Eg(Pb7Bi4Se13) = 0.29 eV. TlDyP2Se6 is characterized by a band gap of 2.03 eV. It takes 2.2 eV to lift an electron across the band gap of Cu2ZnSiSe4. What is the band gap of InMo6Se8? It has none, as it is a metal. For Al2Se3, the band gap is about 3.1 eV. The accepted value for the band gap of PbSeO4 is 4.3 eV.